Cd₂P₃Cl is characterized by a band gap of approximately 1.87 eV. Cd0.45Mg0.55Se (E_g = 2.82 eV) is a semiconductor. With a band gap of 2.48 eV, Zn0.05Cd0.95S is a semiconductor. E_g(CdSiP₂) = 2.2 eV.